| Compound | E_g (eV) |
|---|---|
| Na6ZnSe4 | 3.0 |
| CsHgYSe3 | 2.54 |
| Cu1.93Zn0.98Si1.03Se4 | 2.22 |
| thallium arsenic selenide (Tl3AsSe3) | 1.3 |
| Ga2.25As0.75Se2.25 | 1.7 |
| YSeBO2 | 3.45 |
| Ga2GeSnSe6 | 1.98 |
| EuCdGeSe4 | 2.25 |
| Li5GaSe4 | 3.2 |
| Cd4SiSe6 | 1.95 |